| Crystal | Band gap (eV) |
|---|---|
| UBi2 | 0 |
| UGa2 | 0 |
| U3Sb4Co3 | 0 |
| UGa5Ni | 0 |